Reported measurements

formula, source, value [1e-4 A per at.% Sb]
"Bi (R-3m): Change in the hexagonal lattice constant c of Bi per atomic percent of Sb replacing Bi, near liquid-nitrogen temperature, from a linear fit starting at 11.814 A for pure Bi (negative means c shrinks)", measured, -48.75